Measured properties

Measurements on GeH4 (P212121, powder, 5 K) yield a unit cell of c = 8.159 Å.

By experiment, one obtains for RbLiB4O7 (P212121, 293 K) a unit cell of a = 8.626 Å, b = 11.258 Å, c = 12.853 Å, 12.00 Å³ per atom.

Measurements on Ca2GaFeO5 (Pnma) yield a unit cell of a = 5.386 Å, b = 14.691 Å, c = 5.603 Å, 12.31 Å³ per atom.

By experiment, one obtains for Cs3Ga2F9 (P63cm) a unit cell of a = 10.945 Å, c = 14.756 Å, 18.22 Å³ per atom.

Measurements on Mg0.5Ni1.5SiO4 (Pnma, 295 K) yield a unit cell of a = 10.156 Å.

By experiment, one obtains for AgInP2Se6 (P-31c, powder, 295 K) a unit cell of a = 6.473 Å.

Measurements on Pb3WBr2O5 (Cmcm, powder) yield a unit cell of a = 5.677 Å, b = 13.323 Å, c = 11.217 Å.

By experiment, one obtains for ThOs2 (Fd-3m) a unit cell of a = 7.715 Å, 19.13 Å³ per atom.